Experimental results

composition, source, unit cell
"LuN (Fm-3m, rock salt)", experimental, a = 4.756 Å
Na2C2O4 (P21/c), experimental, c = 10.426 Å
SiSe2 (Ibam), experimental, "a = 5.998 Å, b = 9.669 Å, c = 5.851 Å, 28.28 Å³ per atom"
"BaTiS3 (P63cm, hexagonal room-temperature phase, 300 K)", experimental, "a = 11.671 Å, c = 5.833 Å"
"C8H12ClNO2 (Cc, 293 K)", experimental, 10.14 Å³ per atom
"HoTiSi (P4/nmm, powder)", experimental, a = 4.016 Å
TlCo2S2 (I4/mmm), experimental, c = 12.956 Å
"Pb2N2O7F2 (Amm2, 173 K)", experimental, "a = 5.168 Å, b = 15.051 Å, c = 4.906 Å, 14.68 Å³ per atom"
"C12H12F8I2N2 (P21/c, 90 K)", experimental, b = 6.314 Å
"CsNb2BiO7 (Pmc21, powder, 295 K)", experimental, "a = 11.37 Å, b = 5.422 Å, c = 5.496 Å"
Dy2MgSi2 (P4/mbm), experimental, "a = 7.138 Å, c = 4.191 Å"
GdCuGe (P63mc), experimental, "a = 4.232 Å, c = 7.537 Å"
VB2 (P6/mmm), experimental, "a = 2.98 Å, c = 3.05 Å, 7.82 Å³ per atom"
"NpSeO (P4/nmm, 100 K)", experimental, "a = 3.873 Å, c = 6.924 Å, 17.31 Å³ per atom"
K5NaS4Cl2O12 (P4/mnc), experimental, "a = 8.562 Å, c = 11.529 Å, 17.61 Å³ per atom"
"Cr3H14C6N2O10 (P-1, 273 K)", experimental, 9.85 Å³ per atom